| Compound | Band gap (eV) |
|---|---|
| AuTeI | 0.9 |
| CsTe₂O₆ | 1.36 |
| Tl₂TeBr₆ | 2.06 |
| ZnSe0.5Te0.5 | 2.3 |
| Zn₃V₂TeO₁₀ | 2.96 |
| BaZn(TeO₃)Cl₂ | 4.48 |